{"formula": "Ni (Fm-3m): Change in the total saturation magnetic moment of fcc Ni per Ta atom substituted for Ni (initial slope of the mean moment per atom against Ta atomic fraction, dilute limit; negative means Ta lowers the moment)", "source": "lab-measured", "value [muB per Ta atom]": -5.7}